Consider CsCuCe2S6, which has a gap of around 2.0 eV. Ce2Ge5Rh3 is a metal, with no gap. For CeNiSi2, the gap is zero. It takes approximately 1.69 eV to lift an electron across the gap of CeV2BiO8. CeCu2Ge2 is a metallic conductor, and has no gap. The gap of CeAuAl3 is 0 eV, as it is metallic.